Table 1. Gap of some solids
Material	Eg (eV)
LaS1.86Se0.14	2.5
LaCrGe3	0
lanthanum nickel carbide	0
LaTmS3	1.6
La2CuSbS5	2.06
lanthanum digermanide	0